Yb₂Ni₁₂P₇ has no bandgap: it is a metal. What is the bandgap of NaYbSe₂? It is 1.9 eV. Another example is CsYbZnS₃, with a bandgap of 2.61 eV. ZnYb₂S₄ is known to have a bandgap of about 2.5 eV.